Zn3V2TeO10 is a semiconductor with a band gap of 2.96 eV.

Cd0.9482Zn0.0518Te (Eg = 1.54 eV) is a semiconductor.